The band gap of Ba₃Fe₂O₅Cu₂S₂ (1.03 eV) is narrower than that of barium magnesium tetrafluoride (BaMgF₄) (9.5 eV). Take the band gap of BaSn₂S₅ to be 2.35 eV. The band gap of barium silicide (BaSi₂) (1.3 eV) is narrower than that of BaGa₂SiSe₆ (2.88 eV). BaGa₂SiS₆ has a wider band gap (3.75 eV) than Ba(CuSe)₂ (1.63 eV). BaNi₂P₂ is a metallic conductor, and has no band gap. CuBaSiTe₃'s band gap is approximately 1.65 eV. Take the band gap of Ga0.995B0.005Se to be 1.96 eV.